The valence and conduction bands of tetratitanium heptaoxide (Ti₄O₇) are separated by about 0.25 eV. The band gap is 3.29 eV in holmium chromite (HoCrO₃), against 2.16 eV in Sr₂ZnCu₂(SeO)₂. For AgRhO₂, the band gap is 1.7 eV.